Task: give the experimental result for Gd(MnGe)2 (I4/mmm, of the Mn moments, becoming ferrimagnetic below 96 K, by magnetic susceptibility, on a polycrystal, for Mn).
Answer: Néel temperature 365 K